GdPt3Si is metallic, so its band gap is 0 eV.

The band gap of GdRh3C is 0 eV, as it is metallic.

GdBrH2 has a 2.66 eV band gap.

The accepted value for the band gap of Gd4O4Se3 is 1.46 eV.

The valence and conduction bands of Gd4GaSbS9 are separated by 2.41 eV.

GdCo9Si4 has no band gap: it is a metal.